It takes 1.2 eV to lift an electron across the band gap of copper cadmium germanium selenide (Cu2CdGeSe4). The band gap of Cd0.97Be0.03Te (1.61 eV) is narrower than that of caesium cadmium bromide (CsCdBr3) (4.1 eV). What is the band gap of CdTl2SnSe4? It is 1.39 eV. The band gap in K2Cd(SeO3)2 amounts to approximately 4.77 eV. It takes 2.6 eV to lift an electron across the band gap of CdLa2S4.